CsAgCdS2's band gap is around 2.42 eV.

Take the band gap of SrZnGeS4 to be around 3.63 eV.